Another example is Ba2ScSbO6, with a gap of 4.2 eV. Barium chromate(VI) (BaCrO4) exhibits a gap of around 2.63 eV. BaSn5 has no gap: it is a metal. BaO3Os is a metal (Eg = 0 eV). Ba2ZnCu2(SeO)2's gap is 2.22 eV. The gap in BaTi(PO4)2 amounts to 3.8 eV.